The band gap is 2.06 eV for SmFeO3, 0.32 eV for FeP4, 2.02 eV for Ni0.5Zn0.5Fe2O4, 0.12 eV for EuCu3Fe4O12, 2.6 eV for YFeO3, 1.5 eV for Bi2FeCrO6, 1.83 eV for CaFeSeO (Pnma), 1.92 eV for Ga0.90In0.10Se, 2.35 eV for Ga4Pb4GeS12 and 2.1 eV for CuGa0.3Al0.7O2.